Some typical values of the gap are 2.2 eV for Sr3Fe2Cl2O5, 1.14 eV for diyttrium trichloride (Y2Cl3), 3.7 eV for cobaltous iodate, 0 eV for Co3Th7, 0 eV for CoGa3, 0 eV for dicobalt germanide, 0 eV for cobalt disulfide (CoS2), 0 eV for GdCo9Si4, 0 eV for UCoGe and 0 eV for CeCo12B6.